The band gap of Zr3Al2 is 0 eV, as it is metallic.

How wide is the band gap in BaHf0.057Zr0.943S3? It's 1.87 eV.

Ba2Hf0.96Zr1.04S6 exhibits a band gap of 1.92 eV.

ZrSi2 has no band gap: it is a metal.

The band gap in CsZr0.5W1.5O6 amounts to 3.5 eV.

ZrNb6 has no band gap: it is a metal.